With an energy gap of 2.33 eV, Pb3.0SBr2.6I1.5 is a semiconductor. LaI2 is metallic, so its energy gap is 0 eV. Cu2I2Se6 possesses an energy gap of 1.95 eV. With an energy gap of approximately 3.0 eV, AgI (wurtzite) is a semiconductor. AgBr0.75I0.25 possesses an energy gap of about 2.45 eV. RbPb2Br4I is a semiconductor. Its energy gap is approximately 2.94 eV.